Experimental results

Researchers measured BS (R-3m, in the basal plane, 295 K) and found that its hole mass is 0.93 m_e.

Researchers measured Mg2Sn (Fm-3m) and found that its hole mass is 1.3 m_e.

When P (Cmce, orthorhombic black phosphorus, along c) is measured, the hole mass is -0.076 m_e.

When SrZn2Sb2 (P-3m1, powder, 300 K) is measured, the hole mass is 0.56 m_e.